For BaGa₂Sb₂, the band gap is around 0.35 eV. BaBiClO₂ (Eg = 3.71 eV) is a wide-gap material.